| Compound | Bandgap (eV) |
|---|---|
| Cu2Ga4Te7 | 1.04 |
| La5Cu6.33O4S7 | 2.0 |